Values from experiment

Ta (Im-3m, polycrystal): Initial slope da/dx of the bcc lattice constant of Ta(1-x)Hf(x) with Hf atomic fraction x; positive means that Hf expands the lattice by measurement -> value 0.271 A per unit Hf fraction x